composition, source, unit cell
YbHg2 (P-3m1), lab-measured, "a = 4.896 Å, c = 3.534 Å, 24.45 Å³ per atom"
Zn2PdAu (Pm-3m), lab-measured, a = 3.093 Å
MnV (Pm-3m), lab-measured, "a = 2.9 Å, 12.19 Å³ per atom"
ThTe (Pm-3m), lab-measured, "a = 3.827 Å, 28.02 Å³ per atom"
HfC0.87 (Fm-3m), lab-measured, a = 4.638 Å
"MnCr4CoO8 (Fd-3m, 295 K)", lab-measured, a = 8.385 Å
"Ta2Se8I (I422, 295 K)", lab-measured, "a = 9.531 Å, c = 12.824 Å"
"KPrF4 (Pnma, 293 K)", lab-measured, "a = 6.273 Å, b = 3.782 Å, c = 15.578 Å, 15.40 Å³ per atom"
"Dy2CoGa8 (P4/mmm, powder, tetragonal Ho2CoGa8 type)", lab-measured, "a = 4.231 Å, c = 11.027 Å"
KErO2 (R-3m), lab-measured, "a = 3.43 Å, c = 18.58 Å, 15.78 Å³ per atom"
"Cs2CuCl4 (Pnma, powder)", lab-measured, "a = 9.753 Å, b = 7.609 Å, c = 12.394 Å"
"LiNiO2 (R-3m, powder, layered R-3m, hexagonal setting)", lab-measured, "a = 2.878 Å, c = 14.206 Å"
CsTmS2 (P63/mmc), lab-measured, a = 4.02 Å
Zn2NI (Pnma), lab-measured, c = 7.955 Å
"Ba5In4Bi5 (P4nc, tetragonal, noncentrosymmetric, 293 K)", lab-measured, "a = 10.613 Å, c = 9.017 Å"
Ce4B2N5 (C2/m), lab-measured, 14.01 Å³ per atom
SiPd (Pnma), lab-measured, "a = 5.599 Å, b = 3.381 Å, c = 6.133 Å, 14.51 Å³ per atom"
"Ce(AsIr)2 (P4/nmm, powder, 300 K)", lab-measured, "a = 4.287 Å, c = 9.885 Å"
"AgH6C6NO4 (P21/c, 296 K)", lab-measured, 9.99 Å³ per atom
"LaNiC2 (Amm2, orthorhombic CeNiC2 type, 300 K)", lab-measured, "a = 3.957 Å, b = 4.561 Å, c = 6.199 Å"
B2Ru (Pmmn), lab-measured, "a = 2.865 Å, b = 4.645 Å, c = 4.045 Å, 8.97 Å³ per atom"
"C6H9BrN2S2 (C2/c, 291 K)", lab-measured, "a = 21.244 Å, b = 7.807 Å, c = 11.406 Å"
"BaV4O9 (P2/c, 293 K)", lab-measured, 11.75 Å³ per atom
"Co1.1Fe0.9CrGa (F-43m, quaternary Heusler, LiMgPdSn type, 300 K)", lab-measured, a = 5.79 Å
"KH4C3S3N3O (P-1, 299 K)", lab-measured, 14.16 Å³ per atom
"Co2SiO4 (Pnma, 55 K)", lab-measured, "a = 10.287 Å, b = 5.989 Å, c = 4.778 Å, 10.51 Å³ per atom"
MgTe2 (Pa-3), lab-measured, a = 7.025 Å
LaCuZnAs2 (P-3m1), lab-measured, "a = 4.209 Å, c = 6.912 Å"
"Y10RuAl3 (P63/mmc, 293 K)", lab-measured, "a = 9.589 Å, c = 9.594 Å"
"CoC4N14H6 (P-1, 293 K)", lab-measured, 10.45 Å³ per atom
ZnAl2Se4 (I-4), lab-measured, "a = 5.556 Å, c = 10.889 Å"
"CeFe2Al10 (Cmcm, orthorhombic Cmcm)", lab-measured, "a = 9.009 Å, b = 10.237 Å"